E_g(C₃H₇NO₂S) = 4.68 eV. Nb0.78Ta0.22CuO3's bandgap is around 1.97 eV. For MnCr₂O₄, E_g = 2.5 eV. It takes 2.88 eV to lift an electron across the bandgap of Bi₂Mo₃O₁₂.